The bandgap in nickel(II) chloride amounts to 4.7 eV.

GdBi2ClO4 is characterized by a bandgap of around 2.34 eV.

Consider silver chloride (AgCl), which has a bandgap of around 3.2 eV.

The valence and conduction bands of Zn2NCl are separated by 3.21 eV.